Ba3SiO is a semiconductor. Its bandgap is 0.62 eV.

Al4SiC4 has a bandgap of 2.5 eV.

Lu2Fe3Si5 is a metal, with no bandgap.

SiSe2 is a semiconductor whose bandgap is 2.4 eV.